AgBiTe₂ ($E_g$ = 0.3 eV) is a narrow-gap material. Ba₂TeO ($E_g$ = 2.93 eV) is a semiconductor.